For gallium(III) iodate, the bandgap is about 3.94 eV. Cs2AgBr2I is characterized by a bandgap of 3.53 eV. CuH3C4IN's bandgap is 2.28 eV. The conduction band of Ag0.65Bi0.45I2 lies 1.5 eV above its valence band.